K2ZnSn2Se6 has a band gap of around 1.71 eV.

CsSc(SeO3)2 has a wider band gap (5.2 eV) than SnS1.76Se0.24 (1.95 eV).

How wide is the band gap in RhSe3? It's 0.7 eV.

PdSe has a 0.2 eV band gap.

For BaZnGeSe4, E_g = 2.46 eV.

With a band gap of 1.95 eV, BaGa2SnSe6 is a semiconductor.

The conduction band of CdSe lies approximately 1.74 eV above its valence band.

The band gap in Zn0.11Cd0.89Se amounts to approximately 1.82 eV.

AgAlSnSe4 has a band gap of about 1.85 eV.